C2CoTh has no bandgap: it is a metal.

La2C3 has a bandgap of 0 eV. It is a metal.

The bandgap of C26H16 is about 1.4 eV.

Cr23C6 is a metal, with no bandgap.

It takes around 4.24 eV to lift an electron across the bandgap of C16H22Cl6F2N2Sn.

The bandgap in CF0.5 amounts to around 2.2 eV.